[measured] V (Im-3m, 300 K): Pressure derivative of vanadium's bulk modulus at zero pressure, dK/dP (positive means stiffer under compression; uncertainty 0.06), from an AP2 fit with K0 = 158.9(13) GPa to 300 K volumes under quasi-hydrostatic compression to about 120 GPa, a range that includes the slight rhombohedral distortion above 40 GPa: value = 3.58 dimensionless
[measured] Pd (Fm-3m): Nearest-neighbour Warren-Cowley short-range order parameter of fcc Pd with 51% of the Pd atoms replaced by Pt, annealed at 873 K (0 is a random alloy; negative means unlike Pd-Pt neighbours are preferred, an ordering tendency): value = -0.1 dimensionless
[measured] BN (F-43m): Mode Grüneisen parameter, -dln(frequency)/dln(volume), of the zone-centre TO Raman phonon of cubic BN under hydrostatic pressure; positive means the phonon stiffens on compression: value = 1.188 dimensionless
[measured] WO3 (Pm-3m, nanostructure, 4 K): EPR g factor, parallel component, of Cu2+ (S = 1/2) in cubic WO3 nanoparticles with 0.5 to 2 mol% Cu. It is larger than the perpendicular one (2.085), which marks a tetragonally (Jahn-Teller) distorted oxygen octahedron around the Cu: value = 2.42 dimensionless
[measured] V (Im-3m, powder): Pressure derivative of vanadium's bulk modulus at zero pressure, dK/dP (positive means stiffer under compression; uncertainty 1.23), from a Vinet fit with K0 = 179(8) GPa to room-temperature volumes under quasi-hydrostatic compression in neon: value = 3.11 dimensionless
[measured] ZrB12 (Fm-3m, 300 K): Isothermal mode Grüneisen parameter, B0 dln(omega)/dP with B0 = 234 GPa, averaged over the three low-frequency components (about 175-230 cm-1, overtones of soft acoustic phonons) of the two-phonon Raman spectrum, under pressure up to 4 GPa (not biaxial strain) at 300 K; positive means the phonons stiffen on compression; uncertainty 0.4: value = 4.3 dimensionless
[measured] K (Im-3m, 298 K): Thermodynamic Grüneisen parameter of bcc K at 298 K under 25 kbar of hydrostatic pressure (V/V0 = 0.697); down from 1.27 at zero pressure: value = 0.76 dimensionless
[measured] K (Im-3m, 298 K): Thermodynamic Grüneisen parameter of bcc K at 298 K under 15 kbar of hydrostatic pressure (V/V0 = 0.769); down from 1.27 at zero pressure: value = 0.86 dimensionless
[measured] K (Im-3m, 298 K): Thermodynamic Grüneisen parameter of bcc K at 298 K under 20 kbar of hydrostatic pressure (V/V0 = 0.729); down from 1.27 at zero pressure: value = 0.81 dimensionless